Table 4. Band-gap energy of some solids
Material	Eg (eV)
bismuth tellurochloride	0.7
Hg2Cl2	3.5
Pb2VO2(SeO3)2Cl	2.41
chromic chloride	3.0
CsPb2Cl5	4.27
Cs2SnCl4.86Br1.14	4.03